Values from experiment

- IrGa3 (P42/mnm, 298 K): formation enthalpy (experimental) -165 kJ/mol
- La2O3 (P-3m1, powder, 298.15 K): formation enthalpy (experimental) -1792 kJ/mol
- CdO (Fm-3m, rock salt, 298.15 K): formation enthalpy (experimental) -257 kJ/mol
- AuCl3 (P21/c, 298 K): formation enthalpy (experimental) -120 kJ/mol
- LaClO (P4/nmm, powder, 298 K): formation enthalpy (experimental) -993.7 kJ/mol
- YbClO (R-3m, powder, 298 K): formation enthalpy (experimental) -954.6 kJ/mol
- CdTiO3 (R-3, 298 K): formation enthalpy (experimental) -1231 kJ/mol
- Li2S (Fm-3m, 298 K): formation enthalpy (experimental) -440 kJ/mol